For KCo2As2, the energy gap is zero. For As2S3, $E_g$ = 2.5 eV. RhAs2 ($E_g$ = 1.15 eV) is a semiconductor. GeAs is a semiconductor whose energy gap is approximately 0.8 eV. The valence and conduction bands of As0.7P0.3 are separated by 0.28 eV. As0.19P0.81's energy gap is 0.2 eV. What is the energy gap of CdAs2? It is about 1.0 eV. LiZnAs is a semiconductor whose energy gap is 1.51 eV. What is the energy gap of AsPd2? It has none, as it is a metal. For KHgAs, $E_g$ = 0.14 eV.